Ba2YGaTe5 is a semiconductor with a bandgap of 1.08 eV. The accepted value for the bandgap of Ba2FeSbS5 is about 0.95 eV. It takes 2.16 eV to lift an electron across the bandgap of Ba4Ga4SnSe12. Barium manganese arsenide is known to have a bandgap of 0.86 eV.